For Cu2HgSnS4, Eg = 0.9 eV.

For KHgSb, the forbidden gap is about 0.2 eV.

InHg is a metallic conductor, and has no forbidden gap.

The forbidden gap in Hg3Te2I2 amounts to 1.93 eV.

With a forbidden gap of around 2.81 eV, Cs2Hg3S4 is a semiconductor.

CaHg5 has a forbidden gap of 0 eV. It is a metal.

How wide is the forbidden gap in Cs2HgGe3S8? It's 3.27 eV.

CaHg3 is metallic, so its forbidden gap is 0 eV.

For KHg, the forbidden gap is zero.

Hg3S2I2 is a semiconductor. Its forbidden gap is 2.25 eV.